Cs2MgGe3Se8 is a semiconductor with a band gap of approximately 2.04 eV.

The valence and conduction bands of Ba3In2Ag2Se2O5 are separated by 1.44 eV.

The band gap of Ce4Se3O4 (1.69 eV) is narrower than that of RbHgSbSe3 (1.75 eV).

What is the band gap of Li2MnSnSe4? It is about 2.03 eV.

The accepted value for the band gap of GeSe2 is 2.5 eV.